Reported measurements

When WS2 (P63/mmc, monolayer, 2H monolayer) is measured, the work function is 4.2 eV. Researchers measured Tl (P63/mmc, polycrystal) and found that its work function is 3.84 eV. Researchers measured Gd (P63/mmc, (0001) face, 295 K) and found that its work function is 3.3 eV. Researchers measured NiTe2 (P-3m1, (0001) face, 300 K) and found that its work function is 4.5 eV. When Eu (Im-3m, surface, bcc) is measured, the work function is 2.5 eV. Researchers measured C (P63/mmc, monolayer, graphene monolayer) and found that its work function is 4.65 eV. Researchers measured FeSe (P4/nmm, film, 11 nm, (001) face, 300 K) and found that its work function is 5.1 eV. Researchers measured ZrSe2 (P-3m1, (001) face) and found that its work function is 5.22 eV. Researchers measured C (P63/mmc, monolayer, graphene) and found that its work function is 4.39 eV. Researchers measured Pt (Fm-3m, (331) face) and found that its work function is 5.12 eV. When Rh (Fm-3m, (110) face) is measured, the work function is 4.8 eV. Researchers measured C (Fd-3m, surface, (111) face, diamond, (2x1) reconstructed) and found that its work function is 5.18 eV. When Cu (Fm-3m, surface, (111) face, fcc) is measured, the work function is 4.94 eV. When SrIrO3 (Pnma, film, orthorhombic perovskite) is measured, the work function is 5.3 eV. When Fe (Im-3m, (110) face) is measured, the work function is 5.12 eV. Researchers measured Cu2ZnSnS4 (I-4, film, kesterite, 300 K) and found that its work function is 5.1 eV.